LaMo₆Se₈ is a metal, with no energy gap.

Ba₃Sc₂Ag₂Se₂O₅ is known to have an energy gap of 2.58 eV.

CdLa₂O₂Se₂ is a wide-gap material whose energy gap is 3.3 eV.

It takes 2.16 eV to lift an electron across the energy gap of Cs₂CdSn₃Se₈.

How wide is the energy gap in KGaGeSe₄? It's around 2.32 eV.

For CdIn₂Se₄ (α), Eg = 1.51 eV.